SrTa₂O₆ (orthorhombic) possesses a forbidden gap of around 4.4 eV.

Sr₂WO₅ is a wide-gap material. Its forbidden gap is 4.0 eV.

How wide is the forbidden gap in SrSi₆N₈? It's around 3.6 eV.

The accepted value for the forbidden gap of SrAlSiH is 0.63 eV.